BiCoO3
Band gap: 1.7 eV

LiBi4Nb3O14
Band gap: 3.0 eV